PtS possesses a band gap of 0.64 eV.

The band gap is 1.94 eV in Rb₂Gd₄Cu₄S₉, against 1.87 eV in SnS1.7Se0.3.

How wide is the band gap in Zn₃GaInS₆? It's approximately 3.26 eV.